composition, source, hyperfine field [T]
"EuZn2P2 (P-3m1, at 4.2 K, by Mössbauer spectroscopy, for Eu)", experimental, 29.99
"CaCo2P2 (I4/mmm, at 4.2 K, by zero-field nuclear magnetic resonance, on a single crystal, for Co)", experimental, 2
"Cu3TePbO7 (Pnma, roughly, the larger of two copper sites' fields, at 2 K, by zero-field nuclear magnetic resonance, on a single crystal, for Cu)", experimental, 10.3
"Ba2FeMoO6 (Fm-3m, at 4.2 K, by nuclear magnetic resonance, on a polycrystal, for Fe)", experimental, 45.8